The energy gap of YIn3 is 0 eV, as it is metallic. The conduction band of CsYSiS4 lies approximately 3.8 eV above its valence band. The valence and conduction bands of LaS3Y are separated by 2.0 eV. CsHgYSe3 possesses an energy gap of approximately 2.54 eV.